[measured] GaSb (F-43m, from the low-temperature elastic constants, on a single crystal): Debye temperature = 269 K
[measured] CaPtAs (I41md, ceramic, tetragonal noncentrosymmetric CaPtAs type, calorimetric): Debye temperature = 237 K
[measured] PbGa6Te10 (P3121, polycrystal, elastic): Debye temperature = 167.2 K
[measured] LaFePO (P4/nmm, ceramic, tetragonal ZrCuSiAs-type, calorimetric): Debye temperature = 371 K